YMoB4 is a narrow-gap material. Its energy gap is 0.28 eV.

What is the energy gap of MoWS4? It is 1.4 eV.

Mo5Si3 has no energy gap: it is a metal.

Take the energy gap of Gd2MoO6 to be 3.28 eV.

For Sr2CaMoO6, E_g = 2.7 eV.

Mo6I2S6 has an energy gap of 0 eV. It is a metal.